Laboratory data

In the laboratory, MgIn2S4 (Fd-3m) shows a unit cell of a = 10.687 Å.